Cd₃PCl₃ is a semiconductor whose band gap is 2.7 eV. Cs2SnCl5.77Br0.23 has a wider band gap (4.63 eV) than Ag₅P(S₂Cl)₂ (2.71 eV). Nb₂CCl₂ is a metal ($E_g$ = 0 eV). The accepted value for the band gap of AgCl is 3.2 eV. The conduction band of Rb₂SnBr₃Cl₃ lies 3.14 eV above its valence band. K₂PdCl₄ possesses a band gap of about 1.83 eV. Cs₂SnI₂Cl₂ ($E_g$ = 2.62 eV) is a semiconductor. Cd₂P₃Cl and KPb₂Cl₅ have band gaps of 1.87 and 4.79 eV, respectively.